Table 8. Band gap of some solids
Material	E_g (eV)
Na2ZnSn2S6	2.71
Ce2Zn17	0
Cu2.06Zn1.02Ge0.57Si0.41Se4	1.54
LaZn	0
Na2ZnSe2	2.9
Zn2In2O5	2.9
Ca(ZnSb)2	0.26
ZnSiAs2	1.7
Zn2PN3	3.7
Zn2SiO4	5.4